Table 4. Gap of some solids
Material	Eg (eV)
OsTa	0
osmium	0
OsAs2	0.9
LaOs4As12	0